RuSbTe
Band-gap energy: 0.5 eV

K6Sb12O18(SbS3)2
Band-gap energy: 2.25 eV

PbSb
Band-gap energy: 0 eV

Pb10Ag3Sb11S28
Band-gap energy: 1.39 eV

Gd4Sb3
Band-gap energy: 0 eV

copper antimony disulphide
Band-gap energy: 1.5 eV

calcium diantimonide
Band-gap energy: 0 eV

sodium metaantimonate
Band-gap energy: 3.6 eV

chromium antimony triselenide (CrSbSe3)
Band-gap energy: 0.7 eV

Sn2SbSe2I3
Band-gap energy: 1.22 eV